KBa2Ta3O10 is characterized by a bandgap of 3.5 eV.

Another example is Na0.35K0.65AsSe2, with a bandgap of around 2.01 eV.

The bandgap of K2Fe4O7 (1.44 eV) is narrower than that of KSbP2S6 (2.9 eV).

K2Cd3Te4 is a semiconductor. Its bandgap is about 2.26 eV.

For KHg, the bandgap is zero.